Experimental results

compound, source, ordered moment [μB]
"YbNiAl (P-62m, for Yb, 0.2 K)", experimental, 1.9
"LiFeCr4O8 (I-4m2, powder, tetragonal, conical magnetic state, for Fe)", experimental, 4.2
"Mn3Zn0.99N (Pm-3m, for Mn, 80 K)", experimental, 2.44
"BaMn2As2 (I4/mmm, at 10 K, by neutron diffraction, on a powder, for Mn)", experimental, 3.88
"Nd2Fe2O3Se2 (I4/mmm, powder, tetragonal layered oxyselenide, for Fe, 1.5 K)", experimental, 3.18
"Sr(RuO3)2 (P-31m, powder, for Ru, 7.5 K)", experimental, 1.425
"Sr2Pr(FeO3)3 (C2/c, for Fe, 5 K)", experimental, 2.58
"CeRhC2 (P43, a root mean square over the incommensurate structure, at 0.3 K, by neutron diffraction, on a powder, for Ce)", experimental, 0.682
"TbNi3Ga2 (P6/mmm, for Tb, 1.5 K)", experimental, 8.3
"NdB2Rh3 (P6/mmm, for Nd)", experimental, 2.5
"LiYbF4 (I41/a, powder, for Yb, 0.05 K)", experimental, 1.9
"CePd2Si2 (I4/mmm, ThCr2Si2-type tetragonal, for Ce)", experimental, 0.62
"FeCl2 (R-3m, for Fe)", experimental, 4.5
"NdMnGe (P4/nmm, powder, for Nd, 2 K)", experimental, 3.06
"Co2Mn0.5Ti0.5Ge (Fm-3m, for Co, 110 K)", experimental, 0.79
"UIr (P21, monoclinic, for U)", experimental, 0.6
"Fe3Si (Fm-3m, for Fe)", experimental, 2.4
"Co3B (Pnma, for Co)", experimental, 1.116
"MnCo2Ge (Fm-3m, for Mn)", experimental, 3.25
"CsCeSe2 (R-3m, delafossite-type, rhombohedral, for Ce, 0.07 K)", experimental, 0.65
"PrAlCo4 (P6/mmm, for Pr, 2 K)", experimental, 2.3
"HoFeO3 (Pnma, for Fe)", experimental, 4.6
"O7Ru2Yb2 (Fd-3m, at 1.4 K, by neutron diffraction, on a powder, for Yb)", experimental, 2.03
"Ho2Ni2Pb (Cmmm, at a low temperature, by neutron diffraction, for Ho)", experimental, 8.3